The valence and conduction bands of Pb₂P₂Se₆ are separated by about 1.88 eV.

Sn₃PO₄F₃ has a wider gap (4.31 eV) than InP (1.35 eV).

The gap in Th₃P₄ amounts to around 0.43 eV.

W₃P is a metal, with no gap.

The gap of LaCo₂P₂ is 0 eV, as it is metallic.